Take the band gap of KZn2BO3Br2 to be about 5.93 eV. The valence and conduction bands of B (β-rhombohedral) are separated by around 1.56 eV. For CoB, the band gap is zero. Zn4B6O12Se exhibits a band gap of about 4.42 eV. The band gap in Zn4B6O13 amounts to 5.8 eV. What is the band gap of UB4? It has none, as it is a metal.